Table 6. Band gap of some solids
Material	$E_g$ (eV)
EuCo2Si2	0
RbEuAsS3	2.0
EuCdGeS4	2.5
EuIr2	0